Measured properties

Task: give the experimental result for RbZnH2Se2ClO6 (P2/c, 293 K).
Answer: unit cell 15.89 Å³ per atom

Q: What unit cell has been measured for DyGeAu (P63mc, 295 K)?
A: a = 4.41 Å, c = 7.28 Å.

Q: What unit cell has been measured for PdSeS (Pbca)?
A: a = 5.595 Å, b = 5.713 Å, c = 7.672 Å.

Task: give the experimental result for RbY3F10 (P63mc, 293 K).
Answer: unit cell a = 8.198 Å, c = 13.384 Å, 13.91 Å³ per atom

Q: What unit cell has been measured for CsBa2SnS4Cl (P21/c, 153 K)?
A: 30.44 Å³ per atom.

Task: give the experimental result for TaWC2 (Fm-3m).
Answer: unit cell a = 4.38 Å

Task: give the experimental result for Mn0.93W0.07CoGe (P63/mmc, 295 K).
Answer: unit cell a = 4.075 Å, c = 5.286 Å

Q: What unit cell has been measured for RbO3 (P21/c, 248 K)?
A: a = 6.441 Å.

Task: give the experimental result for Ni8.54Ga2Se2 (I4/mmm).
Answer: unit cell a = 3.581 Å, c = 25.506 Å

Q: What unit cell has been measured for K2PAu (Cmcm)?
A: a = 9.787 Å, b = 7.395 Å, c = 6.168 Å, 27.90 Å³ per atom.

Task: give the experimental result for HfGe2Rh (Pbam).
Answer: unit cell a = 9.31 Å, b = 10.465 Å, c = 8.053 Å, 16.35 Å³ per atom

Task: give the experimental result for MoF6 (Pnma).
Answer: unit cell a = 9.559 Å, b = 8.668 Å, c = 5.015 Å, 14.84 Å³ per atom

Task: give the experimental result for Rb6InP3S14 (C2/c, 293 K).
Answer: unit cell 28.03 Å³ per atom

Task: give the experimental result for C4H8N3O4P (P1, 293 K).
Answer: unit cell a = 4.562 Å, b = 6.474 Å, c = 6.593 Å

Task: give the experimental result for CaMgB2O5 (P21/c).
Answer: unit cell 10.32 Å³ per atom

Q: What unit cell has been measured for Li4HN (I41/a, 293 K)?
A: a = 4.877 Å, c = 9.877 Å, 9.79 Å³ per atom.